Hafnium mononitride has a band gap of 0 eV. It is a metal.

Cesium hafnium chloride (Cs₂HfCl₆) is an insulator whose band gap is about 5.6 eV.